{"formula": "EuScCuSe3 (Cmcm, orthorhombic KZrCuS3 type, 2 K)", "source": "experimental", "saturation moment per atom [μB]": 1.083}
{"formula": "FeGa2.59Ge0.41 (P42/mnm)", "source": "experimental", "saturation moment per atom [μB]": 0.0675}